$E_g$(NaBrO3) = 4.85 eV.

The valence and conduction bands of Na0.2K0.8AsSe2 are separated by 2.07 eV.

Consider Na2SrSiS4, which has a band gap of 3.87 eV.

Na4SnSe4 exhibits a band gap of 2.17 eV.

For Na2MgPb, the band gap is zero.

NaSn0.5Mn0.5S2 exhibits a band gap of 0.7 eV.